| Compound | E_g (eV) |
|---|---|
| HfS1.36Se0.64 | 1.66 |
| HfS1.6Se0.4 | 1.73 |
| BaHf0.365Zr0.635S3 | 1.89 |
| lead hafnium oxide (PbHfO₃) | 3.4 |
| HfRh₃ | 0 |
| NiHf₂ | 0 |